Table 6. Gap of some solids
Material	Eg (eV)
Zn₂In₂O₅	2.9
EuPdIn	0
LuIn₃	0
In0.93Ga0.07As	0.48
InAs0.4Sb0.6	0.1
Zn₂In₂S₅	2.62